GaFeO₃ possesses a band gap of approximately 2.7 eV.

The band gap in Cu0.68Ga0.64Ge0.35S2 amounts to 2.3 eV.

Co₂FeGa has no band gap: it is a metal.

Take the band gap of AgGa0.5In0.5Se2 to be around 1.4 eV.